Measured properties

Ge0.96Sn0.04 (Fd-3m, 70 nm, photovoltage spectroscopy, 82 K) by measurement -> smallest direct gap 0.67 eV
CuSbS2 (Pnma, film, chalcostibite, orthorhombic, FTIR transmission and reflection, 300 K) by measurement -> smallest direct gap 1.61 eV
Al1.18Ga0.82O3 (R-3c, rhombohedral corundum alpha phase, Mueller matrix spectroscopic ellipsometry, along c, 300 K) by measurement -> smallest direct gap 7.32 eV
Cu2S (P21/c, nanostructure, monoclinic low chalcocite, UV-visible reflectance) by measurement -> smallest direct gap 1.47 eV
Mo0.957La0.043S2 (P63/mmc, nanostructure, UV-visible absorption) by measurement -> smallest direct gap 1.68 eV
BiSeI (Pnma, film, room-temperature photoluminescence peak) by measurement -> smallest direct gap 1.39 eV
Rb2PdC2 (P-3m1, powder, diffuse reflectance) by measurement -> smallest direct gap 2.77 eV
Si0.068Ge0.916Sn0.016 (Fd-3m, diamond-type random alloy, photoreflectance, 300 K) by measurement -> smallest direct gap 1.0 eV
FeSi2 (Cmce, film, FTIR absorption edge, 295 K) by measurement -> smallest direct gap 0.86 eV
TaNO (C2/m, powder, optical) by measurement -> smallest direct gap 2.59 eV
Ge0.30Sn0.70S (Pnma, nanostructure, diffuse reflectance) by measurement -> smallest direct gap 1.33 eV
Cs2AgBiBr1.98I4.02 (Fm-3m, optical absorption) by measurement -> smallest direct gap 2.14 eV